RhSe3 is a semiconductor with a band gap of 0.7 eV.

The conduction band of SnSe0.9Te0.1 lies approximately 0.76 eV above its valence band.

KAgPSe3 exhibits a band gap of 2.39 eV.

Hafnium(IV) selenide (HfSe2) exhibits a band gap of 1.13 eV.

Ge2SeS (Eg = 1.28 eV) is a semiconductor.

For PbMo6Se8, the band gap is zero.

The conduction band of Pb0.97Ge0.03Se lies 0.25 eV above its valence band.

For Li2BaSiSe4, the band gap is 2.47 eV.

The band gap of NdMo6Se8 is 0 eV, as it is metallic.

BaPd(SeO3)2 is a semiconductor with a band gap of approximately 2.15 eV.